SrSi6 (Cmcm, powder, 293 K) | experimental | unit cell b = 10.256 Å, c = 11.698 Å
Gd7CoI12 (R-3, 110 K) | experimental | unit cell a = 15.412 Å, c = 10.678 Å, 36.61 Å³ per atom
ZnH10C6S2N4O4 (Pbcn, 293 K) | experimental | unit cell a = 14.831 Å, b = 6.901 Å, c = 11.379 Å, 10.78 Å³ per atom
SbAs3S4F6 (Pbcm) | experimental | unit cell a = 5.99 Å, b = 20.453 Å, c = 9.609 Å, 21.02 Å³ per atom
MnFeH4O2F5 (Imma) | experimental | unit cell a = 7.475 Å, b = 10.766 Å, c = 6.594 Å, 10.21 Å³ per atom
H11C2NO2 (Pna21) | experimental | unit cell a = 12.706 Å, b = 4.739 Å, c = 8.846 Å, 8.32 Å³ per atom
AgPd3 (Fm-3m) | experimental | unit cell a = 3.945 Å
BaPSe3 (P21/c) | experimental | unit cell 28.68 Å³ per atom
GdSeF (P4/nmm, powder) | experimental | unit cell c = 7.08 Å
C12H8N (Cm, 120 K) | experimental | unit cell 9.63 Å³ per atom
SmAg2Ge2 (I4/mmm) | experimental | unit cell a = 4.226 Å, c = 11.045 Å
Yb2Be2GeO7 (P-421m, powder, 295 K) | experimental | unit cell c = 4.75 Å
CoRhMnSn (F-43m, powder) | experimental | unit cell a = 6.149 Å
GaCuSe2 (I-42d, 293 K) | experimental | unit cell a = 5.619 Å, c = 11.026 Å, 21.76 Å³ per atom
HfPdGa (P-62c) | experimental | unit cell c = 6.894 Å
Nd3Ni2B2N2.7 (I4/mmm, 295 K) | experimental | unit cell a = 3.595 Å, c = 20.486 Å
Ho2AlSi2 (Immm) | experimental | unit cell a = 4.022 Å, b = 5.732 Å, c = 8.578 Å, 19.78 Å³ per atom
SmCoB5O10 (P21/c) | experimental | unit cell 9.06 Å³ per atom
ZrH2 (I4/mmm, powder, body-centred tetragonal) | experimental | unit cell a = 3.522 Å, c = 4.449 Å
CaV4(CoO4)3 (Im-3) | experimental | unit cell a = 7.343 Å
Tl4S3 (P21/c) | experimental | unit cell 27.92 Å³ per atom
Rh2CoSb (I4/mmm, tetragonal D0_22 Heusler, 300 K) | experimental | unit cell c = 7.105 Å
HfRu (Pm-3m) | experimental | unit cell a = 3.233 Å, 16.90 Å³ per atom
LiAuF4 (P2/c) | experimental | unit cell a = 4.853 Å, b = 6.343 Å, c = 10.044 Å